Table 7. Gap of some solids
Material	E_g (eV)
Cu2ZnSn0.1Ge0.9S4	2.2
iron monostannide	0
Ti₆Sn₅	0
sodium orthothiostannate	3.25
zinc tin antimonide	0.4
Cs₂CdSn₃Se₈	2.16